As0.19P0.81
Gap: 0.2 eV

Ag5P(S2Cl)2
Gap: 2.71 eV